formula, source, band gap [eV]
"GeS (Pnma, room-temperature absorption)", measured, 1.59